Values from experiment

According to lab measurements, V3Si (Pm-3n) has a unit cell of a = 4.721 Å, 13.15 Å³ per atom. According to lab measurements, Cr0.85Mo0.15Si2 (P6222, 99% dense) has a unit cell of a = 4.464 Å, c = 6.388 Å. According to lab measurements, Rb2SiF6 (Fm-3m, 100 K) has a unit cell of a = 8.392 Å. In the laboratory, PuRu2 (Fd-3m) shows a unit cell of a = 7.476 Å. According to lab measurements, C4H12Br6O4Ta2 (P-1, 100 K) has a unit cell of a = 6.51 Å, b = 7.174 Å, c = 9.206 Å. In the laboratory, EuPO4 (P21/c, powder) shows a unit cell of b = 6.864 Å. According to lab measurements, MoBr3 (Pmmn) has a unit cell of a = 6.077 Å, b = 11.442 Å, c = 6.605 Å. According to lab measurements, GdPtMg (P-62m) has a unit cell of a = 7.38 Å, c = 4.09 Å. In the laboratory, MgH8Cl2O4 (Pbcn, 200 K) shows a unit cell of a = 7.256 Å, b = 8.428 Å, c = 11.041 Å, 11.25 Å³ per atom. In the laboratory, C9H7N4 (P-1, 294 K) shows a unit cell of 10.39 Å³ per atom. According to lab measurements, Y3Au4 (R-3, 296 K) has a unit cell of a = 13.366 Å, c = 5.964 Å. In the laboratory, C5H3CuN2 (C2/c, 100 K) shows a unit cell of 11.91 Å³ per atom. According to lab measurements, KScTe2O6 (P63mc, 293 K) has a unit cell of a = 5.799 Å, c = 11.542 Å. According to lab measurements, C5H8O5 (C2, 173 K) has a unit cell of 9.06 Å³ per atom. According to lab measurements, FeAsO4 (P21/c, powder) has a unit cell of a = 5.012 Å. In the laboratory, PbClF (P4/nmm) shows a unit cell of a = 4.106 Å, c = 7.23 Å, 20.32 Å³ per atom.